Fe(IO3)3 (E_g = 2.1 eV) is a semiconductor. Consider PbFe0.5Nb0.5O3, which has an energy gap of about 2.67 eV.